Table 6. Band gap of some solids
Material	Eg (eV)
CuNi(CN)4	2.7
Cu2ZnSiS4	3.04
K2Cu2ThS4	2.17
Gd2CuO4	1.41
Cu2CdGeS2.4Se1.6	1.75
Cu0.88Ag0.1InTe2	0.96